Experimental results

- C5H9O3N2F (P212121, 143 K): unit cell (measured) a = 5 Å, b = 9.21 Å, c = 16.14 Å, 9.3 Å³ per atom
- Co0.3Fe0.7Ge (P213, film): unit cell (measured) a = 4.67 Å
- ZrMo2 (Fd-3m): unit cell (measured) a = 7.61 Å, 18.4 Å³ per atom
- KCdCu7Se2Cl9O8 (P63/mmc): unit cell (measured) a = 8.78 Å, c = 15.52 Å, 18.5 Å³ per atom
- LiMgPO4 (Pnma): unit cell (measured) a = 10.15 Å, b = 5.91 Å, c = 4.69 Å, 10.0 Å³ per atom
- H4C3O (C2/m, 190 K): unit cell (measured) 8.3 Å³ per atom
- KOH (P21/c, powder, 77 K): unit cell (measured) b = 3.94 Å
- C8H8Br2CdN2S2 (P-1, 298 K): unit cell (measured) 13.8 Å³ per atom
- C6H14N2OP (P-1): unit cell (measured) 9.2 Å³ per atom
- Yb0.40Co4Sb11.6Sn0.4 (Im-3, filled skutterudite, 298 K): unit cell (measured) a = 9.06 Å
- La3MnBi5 (P63/mcm, 193 K): unit cell (measured) a = 9.71 Å, c = 6.49 Å, 29.5 Å³ per atom
- MgAl2O4 (Fd-3m, powder): unit cell (measured) a = 8.07 Å
- La1.85Ba0.15CuO4 (Cmce, 90 K): unit cell (measured) a = 5.33 Å
- LaNiO3 (R-3c, powder, 298 K): unit cell (measured) a = 5.46 Å, c = 13.14 Å
- Dy2Ti3Si4 (P41212): unit cell (measured) a = 6.98 Å, c = 12.81 Å, 17.3 Å³ per atom
- Al3Mo (Cm): unit cell (measured) 15.1 Å³ per atom
- B5H19C6N2O10 (P-1, 120 K): unit cell (measured) 9.1 Å³ per atom
- Sm2Ti2O7 (Fd-3m, powder, cubic pyrochlore, 5 K): unit cell (measured) a = 10.22 Å
- LaNi4.75Al0.25 (P6/mmm): unit cell (measured) a = 5.03 Å, c = 4 Å
- C6H7N5 (P21/c, 100 K): unit cell (measured) 9.1 Å³ per atom
- La2CoIrO6 (P21/c, powder, 295 K): unit cell (measured) a = 5.58 Å, b = 5.68 Å
- Y2H16S3O20 (C2/c, 293 K): unit cell (measured) 9.8 Å³ per atom
- BaV2Cu3(HO5)2 (C2/m, powder): unit cell (measured) a = 10.27 Å, b = 5.91 Å, c = 7.72 Å
- NbCl4 (C2/m): unit cell (measured) c = 8.14 Å
- ZrS0.5Se1.5 (P-3m1): unit cell (measured) c = 6.07 Å
- Na2MgSn (P63/mmc): unit cell (measured) a = 5.05 Å, c = 10.1 Å
- ZrH7CN4F5 (Pnma, 283 K): unit cell (measured) a = 6.65 Å, b = 6.93 Å, c = 16.03 Å, 10.3 Å³ per atom
- SrPd3Si2 (Imma, orthorhombic ErRh3Si2-type, Imma setting, 300 K): unit cell (measured) a = 7.18 Å, b = 10.09 Å, c = 5.78 Å
- B8P2H29IrC6S (P-1, 293 K): unit cell (measured) 9.8 Å³ per atom
- NiSe2 (Pa-3): unit cell (measured) a = 5.96 Å
- Sr2DyReO6 (P21/c, powder): unit cell (measured) b = 5.83 Å
- C4H4BF2 (P21/c, 150 K): unit cell (measured) 10.0 Å³ per atom